Reported measurements

When CaFeSi2O6 (C2/c) is measured, the unit cell is 11.3 Å³ per atom.

Researchers measured PrOs2.02Si0.98C (Cmcm) and found that its unit cell is a = 3.96 Å, b = 11.06 Å, c = 7.17 Å.

Researchers measured Sc6CoTe2 (P-62m, polycrystal, 295 K) and found that its unit cell is a = 7.72 Å.

Researchers measured Cs2AgSbBr6 (Fm-3m, film) and found that its unit cell is a = 11.19 Å.

When Fe8O17 (P1) is measured, the unit cell is 13.6 Å³ per atom.

Researchers measured MgGaAu (P-62m, 296 K) and found that its unit cell is a = 7.37 Å, c = 3.37 Å, 17.6 Å³ per atom.

Researchers measured LaV2Al20 (Fd-3m, powder, CeCr2Al20-type cubic, 300 K) and found that its unit cell is a = 14.62 Å.

When HfZn2 (Fd-3m) is measured, the unit cell is a = 7.32 Å, 16.3 Å³ per atom.

Researchers measured C10H18N8NiO2 (P-1, 100 K) and found that its unit cell is 8.7 Å³ per atom.

Researchers measured In2H6C5O11 (P21/c, 298 K) and found that its unit cell is 11.5 Å³ per atom.

When Mg3BO3F3 (P63/m) is measured, the unit cell is a = 8.83 Å, c = 3.08 Å, 10.4 Å³ per atom.

Researchers measured CsGaSe2 (C2/c, powder, 293 K) and found that its unit cell is c = 16.83 Å.

Researchers measured MnS2 (Pa-3) and found that its unit cell is a = 6.1 Å.

Researchers measured C7H2O3 (P21/c, 296 K) and found that its unit cell is 10.5 Å³ per atom.

Researchers measured BaYFe2O5 (Pmma) and found that its unit cell is a = 8.02 Å, b = 3.85 Å, c = 7.55 Å, 13.0 Å³ per atom.

When LiH (Fm-3m) is measured, the unit cell is a = 4.07 Å, 8.4 Å³ per atom.

When Mn3IrN (Pm-3m) is measured, the unit cell is a = 3.91 Å.

When NaCa3C2O7F3 (P32) is measured, the unit cell is a = 6.73 Å, c = 15.04 Å, 12.3 Å³ per atom.

Researchers measured Tl9TbTe6 (I4/mcm) and found that its unit cell is a = 8.87 Å, c = 12.97 Å.

When Pr3MnBi5 (P63/mcm, 193 K) is measured, the unit cell is a = 9.58 Å, c = 6.43 Å.

When Ba3Sc0.5In1.5Cu2S2O5 (I4/mmm) is measured, the unit cell is a = 4.18 Å.

When CuH4C2S2N2Cl (Pbca) is measured, the unit cell is a = 6.92 Å, b = 11.42 Å, c = 15.58 Å, 12.8 Å³ per atom.

When TeO2 (P41212, powder) is measured, the unit cell is a = 4.81 Å, c = 7.61 Å.

When Ni3Fe0.6Al0.4 (Pm-3m) is measured, the unit cell is a = 3.56 Å.